The conduction band of Cs3Bi1.34Sb0.66Br9 lies 2.49 eV above its valence band.

The valence and conduction bands of cobalt diantimonide (CoSb2) are separated by about 0.17 eV.

Take the band gap of Mg3Sb1.5Bi0.5 to be approximately 0.28 eV.

The band gap of SbI3(S8)3 is about 2.52 eV.

Gd4GaSbS9's band gap is about 2.41 eV.

LaVSb3 has no band gap: it is a metal.

The band gap of HoNiSb (0.15 eV) is narrower than that of Sn2SbSe2I3 (1.22 eV).

Sr(SbO3)2 is a wide-gap material whose band gap is around 5.0 eV.

BiSnSbO6 is a semiconductor whose band gap is approximately 2.83 eV.